Measured properties

compound & method & refractive index \\
\hline
SrN2O6 (Pa-3, powder, at 589 nm) & experiment & 1.587 \\
PbWO4 (I41/a, at 589 nm, along c) & experiment & 2.18 \\
CsCoCl3 (P63/mmc, at 589 nm, in the basal plane) & experiment & 1.696 \\
BaCl2 (Pnma, at 589 nm, greatest principal value) & experiment & 1.742 \\
Zn2SiO4 (R-3, powder, at 589 nm, along c) & experiment & 1.719 \\
Na0.5Bi0.5TiO3 (R3c, at 2066 nm) & experiment & 2.346 \\
SiC (P63mc, at 546.1 nm, in the basal plane) & experiment & 2.648 \\
MgSiO3 (P21/c, at 589 nm, greatest principal value) & experiment & 1.66 \\
Al1.18Ga0.82O3 (R-3c, along c) & experiment & 1.793 \\
Ta2TiO7 (C2/m, at 589 nm) & experiment & 2.29 \\
BaTiO3 (P4mm, film, at 632 nm, tetragonal perovskite, in the basal plane, 300 K) & experiment & 2.42 \\
LiFePHO5 (P-1, at 589 nm, least principal value) & experiment & 1.795 \\